Li2O2
Band gap: 3.0 eV

Li2ZnSiS4
Band gap: 3.9 eV